Reported measurements

LaCoO3 (C2/c) | measured | unit cell 11.11 Å³ per atom
BaCr10O15 (Cmce) | measured | unit cell a = 11.491 Å, b = 10.126 Å, c = 9.392 Å, 10.51 Å³ per atom
La3S4 (I-43d) | measured | unit cell a = 8.73 Å, 23.76 Å³ per atom
RbNbTeO6 (Fd-3m) | measured | unit cell a = 10.238 Å
Zn0.93Mn0.07Se (F-43m) | measured | unit cell a = 5.675 Å
Sr2TmReO6 (P21/c, powder) | measured | unit cell b = 5.792 Å
H20PtC6N2O9 (P-1, 100 K) | measured | unit cell 8.39 Å³ per atom
ScNb(PbO3)2 (Pm-3m) | measured | unit cell a = 4.08 Å
LiTiSe2 (P-3m1, powder) | measured | unit cell a = 3.64 Å, c = 6.45 Å
C7H7NO2 (Pc, 296 K) | measured | unit cell 9.04 Å³ per atom
Li0.75Ag0.25AlSe2 (Pna21) | measured | unit cell a = 6.854 Å, b = 8.266 Å, c = 6.565 Å
KYbMo2O8 (Pbcn, 273 K) | measured | unit cell a = 5.042 Å, b = 18.304 Å, c = 7.869 Å, 15.13 Å³ per atom